Ta3Al is a metal, with no bandgap.

Al0.2Ga1.8O3 ($E_g$ = 4.79 eV) is a wide-gap material.

The bandgap of Nb4AlC3 is 0 eV, as it is metallic.

The bandgap of ZrAl is 0 eV, as it is metallic.